LiF exhibits a band gap of around 13.7 eV.

CsPbCO3F is known to have a band gap of 4.15 eV.

LaF3 has a band gap of approximately 9.7 eV.

Going from KBe2BO3F2 to RbCaF3, the band gap rises from 8.43 eV to 10.9 eV.

GaF3 is known to have a band gap of approximately 9.8 eV.